LaS
Bandgap: 0 eV

AgPbSbS3
Bandgap: 1.5 eV

ScS
Bandgap: 0 eV

Cu3AsS4
Bandgap: 1.24 eV